Table 2. Gap of some solids
Material	Eg (eV)
CuGa0.95In0.05Se2	1.65
Ba3Ta2Se9	1.6
Tb4Ti(SeO)4	0.33
CuInSnSe4	0.71
Na8Mn2(Ge2Se6)2	1.95
KCeSe4	1.59